{"formula": "CrSi2 (P6222)", "source": "lab-measured", "shear modulus [GPa]": 153.3}